CrI3 is characterized by a band gap of 1.2 eV.

Ag0.65Bi0.45I2 is a semiconductor whose band gap is about 1.5 eV.

CsIO3 is a wide-gap material with a band gap of 4.2 eV.

The band gap in Cs2TiBr2I4 amounts to 1.04 eV.

The conduction band of Cu2I2Se6 lies 1.95 eV above its valence band.

Another example is Bi4BrI3O4, with a band gap of about 1.78 eV.